The accepted value for the band gap of Cu2ZnSnSe4 is around 1.0 eV.

For PrZnAsO, the band gap is approximately 1.9 eV.

The valence and conduction bands of ZnLu2S4 are separated by approximately 3.7 eV.

Another example is Lu0.5Yb0.5VO4, with a band gap of about 3.66 eV.